As measured, SiO2 (P3221, at 303 K, by resonant ultrasound spectroscopy, on single crystals) is found to have an elastic constant C13 of 11.8 GPa. As measured, Mg0.982Mn0.018O2H2 (P-3m1) is found to have an elastic constant C13 of 7.8 GPa. As measured, UPt3 (P63/mmc) is found to have an elastic constant C13 of 170 GPa. LuPO4 (I41/amd) was studied experimentally, and its elastic constant C13 equals 115 GPa. SrBrF (P4/nmm) was studied experimentally, and its elastic constant C13 equals 35 GPa. As measured, GaN0.99O0.01 (P63mc, doped, wurtzite, 293 K) is found to have an elastic constant C13 of 111 GPa. C6H6 (Pbca, 250 K) was studied experimentally, and its elastic constant C13 equals 3.9 GPa. As measured, ZnO (P63mc, 300 K) is found to have an elastic constant C13 of 105.1 GPa. Co2SiO4 (Pnma) was studied experimentally, and its elastic constant C13 equals 101.6 GPa. As measured, ZrB2 (P6/mmm, 300 K) is found to have an elastic constant C13 of 120.5 GPa. As measured, Ru (P63/mmc) is found to have an elastic constant C13 of 167.3 GPa. As measured, FeF2 (P42/mnm, 298 K) is found to have an elastic constant C13 of 88.81 GPa. As measured, Ca3TaGa3(SiO7)2 (P321) is found to have an elastic constant C13 of 85.5 GPa. As measured, Mg0.98Mn0.02O2H2 (P-3m1, brucite, trigonal, 300 K) is found to have an elastic constant C13 of 11.1 GPa. As measured, LiNiPO4 (Pnma, 295 K) is found to have an elastic constant C13 of 71 GPa. As measured, Al0.68Sc0.32N (P63mc) is found to have an elastic constant C13 of 123 GPa. NdScO3 (Pnma) was studied experimentally, and its elastic constant C13 equals 146.7 GPa. As measured, TaSi2 (P6422) is found to have an elastic constant C13 of 90.1 GPa. As measured, Al2O3 (R-3c, 300 K) is found to have an elastic constant C13 of 110.9 GPa. NaNO3 (R-3c) was studied experimentally, and its elastic constant C13 equals 17.96 GPa. FePd (P4/mmm, 300 K) was studied experimentally, and its elastic constant C13 equals 143 GPa. Hf (P63/mmc, 300 K) was studied experimentally, and its elastic constant C13 equals 66.1 GPa. Co (P63/mmc) was studied experimentally, and its elastic constant C13 equals 102 GPa. Ti (P63/mmc) was studied experimentally, and its elastic constant C13 equals 66 GPa. SiO2 (P43212) was studied experimentally, and its elastic constant C13 equals -4.4 GPa. As measured, ZnWO4 (P2/c) is found to have an elastic constant C13 of 102.2 GPa. As measured, GaN (P63mc, 300 K) is found to have an elastic constant C13 of 106 GPa. Bi (R-3m, 290 K) was studied experimentally, and its elastic constant C13 equals 24.9 GPa. CH4N2O (P-421m, 293 K) was studied experimentally, and its elastic constant C13 equals 9.2 GPa. As measured, KN3 (I4/mcm) is found to have an elastic constant C13 of 11.7 GPa. Ti3Al (P63/mmc) was studied experimentally, and its elastic constant C13 equals 62.6 GPa. As measured, BeO (P63mc, 300 K) is found to have an elastic constant C13 of 88.48 GPa.